The band gap is 7.0 eV for dicalcium magnesium disilicate and 3.4 eV for sodium metaniobate.